Strontium iron niobate (Sr2FeNbO6) is a semiconductor with a bandgap of 2.06 eV.

BaZr0.92Fe0.08O3 is a wide-gap material. Its bandgap is 3.2 eV.

Iron orthotitanate (Fe2TiO4) has a 2.12 eV bandgap.

YbFe2Al10 is a metal, with no bandgap.

With a bandgap of 0.92 eV, iron ditelluride (FeTe2) is a semiconductor.

Ba2FeSbS5 exhibits a bandgap of about 0.95 eV.

The conduction band of gadolinium orthoferrite lies 2.21 eV above its valence band.

The bandgap of SrFe4Sb12 is 0 eV, as it is metallic.

PrFe4As12 is a metallic conductor, and has no bandgap.

FeTa3S6 is a metal, with no bandgap.